Measured properties

- Fe0.272Ni0.728 (Fm-3m): elastic constant C12 (measured) 144.4 GPa
- MgAg (Pm-3m, at 300 K, by ultrasonic pulse-echo, on a single crystal): elastic constant C12 (measured) 56.4 GPa
- CoO (Fm-3m): elastic constant C12 (measured) 143.6 GPa
- Ti (P6/mmm, 300 K): elastic constant C12 (measured) 90.2 GPa
- K2ClBr (Fm-3m, 300 K): elastic constant C12 (measured) 8 GPa
- Fe2Ni (Fm-3m): elastic constant C12 (measured) 85.7 GPa
- Gd3Ga5O12 (Ia-3d): elastic constant C12 (measured) 114.9 GPa
- B5.6C (R-3m): elastic constant C12 (measured) 130.6 GPa
- Cu (Fm-3m, 300 K): elastic constant C12 (measured) 121.4 GPa
- Mg (P63/mmc): elastic constant C12 (measured) 26.2 GPa
- CH4N2S (Pnma, 293 K): elastic constant C12 (measured) 2.24 GPa
- NaCl (Fm-3m, B1 rocksalt, 300 K): elastic constant C12 (measured) 13 GPa
- Zn4Si2H4O10 (Imm2, orthorhombic hemimorphite): elastic constant C12 (measured) 73.5 GPa
- Ti (P63/mmc): elastic constant C12 (measured) 90 GPa
- Cs2AgBiBr6 (Fm-3m, by inelastic x-ray scattering, on a single crystal): elastic constant C12 (measured) 17.6 GPa
- NiF2 (P42/mnm, 300 K): elastic constant C12 (measured) 110.4 GPa